ScCu
Energy gap: 0 eV

Rb3Cu8Se6
Energy gap: 0 eV